Another example is arsenic trisulfide (As2S3), with a band gap of about 2.5 eV. The band gap in Hg3AsSe4I amounts to 2.13 eV.